| Material | Band-gap energy (eV) |
|---|---|
| PbMo6Se8 | 0 |
| NaBiMoWO8 | 3.24 |